What is the bandgap of Gd? It has none, as it is a metal. For GdScS3, the bandgap is 2.1 eV. Cu3GdS3 is known to have a bandgap of approximately 1.62 eV. It takes around 1.8 eV to lift an electron across the bandgap of LaGdCuO4. In3GaAs4 has a 0.57 eV bandgap. CuAlGaO4 (Eg = 1.87 eV) is a semiconductor.